Table 4. Band gap of some solids
Material	Eg (eV)
LaS0.254Se0.746F	2.28
Co9S8	0
As4S4	2.5
RbCuZrS3	1.44
Cu2Sn3S7	0.93
Ce2SiS5	2.34
ZrS2	1.68
SnS0.3Se0.7	0.91
Ag2SrGeS4	1.73
Ni3Bi2S2	0